UPt2 has a band gap of 0 eV. It is a metal.

What is the band gap of Al2Pt? It has none, as it is a metal.

Pb4Pt is a metal, with no band gap.

Pt3Y7 is a metal ($E_g$ = 0 eV).

U2PtC2 has no band gap: it is a metal.

Cesium hexabromoplatinate(IV) is a semiconductor with a band gap of 1.88 eV.

Au0.5Pt0.5 is a metallic conductor, and has no band gap.

LaPt2Ge2 has a band gap of 0 eV. It is a metal.

CePt5 is metallic, so its band gap is 0 eV.

Bi2Pt is a metal, with no band gap.